compound	unit cell (experimental)
KVAsO5 (Pna21, 150 K)	a = 13.07 Å, b = 6.54 Å, c = 10.72 Å, 14.3 Å³ per atom
BaZnF4 (Cmc21, 290 K)	a = 4.2 Å, b = 14.57 Å, c = 5.85 Å, 14.9 Å³ per atom
SbAsH9C4SCl2O3F3 (P21/c, 193 K)	13.9 Å³ per atom
Sc5Pb3 (P63/mcm)	a = 8.47 Å, c = 6.16 Å, 23.9 Å³ per atom